For BiFeWO₆, E_g = 2.35 eV.

Tungsten disulphide (WS₂) has a band gap of approximately 1.35 eV.

Cu₆GeWSe₈ has a wider band gap (1.59 eV) than MoWS₄ (1.4 eV).